CsPbBr0.9Cl2.1 is characterized by a band gap of approximately 2.72 eV. For Cs2SnCl5.77Br0.23, the band gap is about 4.63 eV. For Cu(OH)Cl, the band gap is around 2.4 eV. The band gap of SiH0.8O0.1Cl0.1 is 2.53 eV. Nb2CCl2 is a metal (Eg = 0 eV). Cs4MnSb2Cl12 is a semiconductor with a band gap of approximately 2.98 eV. Lanthanum trichloride (LaCl3) (Eg = 7.0 eV) is an insulator. For Na3Sn2ClF6, Eg = 3.88 eV. Bi4ClI3O4 is a semiconductor. Its band gap is about 1.81 eV. Caesium chloride is an insulator with a band gap of approximately 8.3 eV.